E_g(BiMnVO5) = 1.8 eV. LaCrO3 is a wide-gap material. Its band gap is 3.21 eV. CsSc(SeO3)2 is an insulator. Its band gap is 5.2 eV. How wide is the band gap in Na2MoO4? It's around 4.57 eV.